Another example is copper(I) bromide, with a band gap of approximately 2.99 eV. CsPbBr2Cl is known to have a band gap of 2.57 eV. Sb4Br2O5 is a wide-gap material whose band gap is about 3.4 eV. The band gap of Re6S8Br2 (1.7 eV) is narrower than that of Pb2BO3Br (3.33 eV). CuTeBr is known to have a band gap of around 1.4 eV.